compound, source, unit cell
"CeSbRh (Pnma, 293 K)", measured, "a = 7.42 Å, b = 4.62 Å, c = 7.88 Å, 22.5 Å³ per atom"
Eu2Rh5B4 (Fmmm), measured, "a = 5.49 Å, b = 9.91 Å, c = 11.24 Å"
Ca2Sb2O7 (Fd-3m), measured, "a = 10.26 Å, 12.3 Å³ per atom"
"PdS2 (Pbca, powder)", measured, "a = 5.46 Å, b = 5.54 Å, c = 7.53 Å"
Ti0.5Cr0.5B2 (P6/mmm), measured, "a = 2.99 Å, c = 3.14 Å"
"C20H18 (C2, 130 K)", measured, "a = 12.06 Å, b = 4.74 Å, c = 13.08 Å"
"EuAl2.994Cr0.006B4O12 (R32, 300 K)", measured, c = 7.27 Å
"FePd3 (Pm-3m, powder, ordered AuCu3 type, 296 K)", measured, a = 3.85 Å
"CeGa3Cu (I4mm, 293 K)", measured, "a = 4.25 Å, c = 10.44 Å, 18.8 Å³ per atom"
"Gd (P63/mmc, 106 K)", measured, "a = 3.63 Å, c = 5.8 Å, 33.1 Å³ per atom"
"Ca3Co2O6 (R-3c, powder)", measured, "a = 9.07 Å, c = 10.38 Å"
YB5.7 (Pm-3m), measured, a = 4.1 Å
KLi6TaO6 (R-3m), measured, "a = 8.23 Å, c = 7.21 Å"
"La0.33Co4Sb11.6Sn0.4 (Im-3, filled skutterudite, 298 K)", measured, a = 9.06 Å
"H15C6SNF4 (P-1, 153 K)", measured, 8.8 Å³ per atom
"C4H15B11Br6Si (P-1, 150 K)", measured, "a = 7.63 Å, b = 10.69 Å, c = 12.86 Å"